| Material | Energy gap (eV) |
|---|---|
| lanthanum orthoniobate | 4.35 |
| praseodymium scandate (PrScO₃) | 4.74 |
| Ga₂O₃ (β) | 4.85 |
| Lu₂O₂Bi | 0 |
| yttrium gallium garnet | 6.6 |
| praseodymium orthochromite | 3.2 |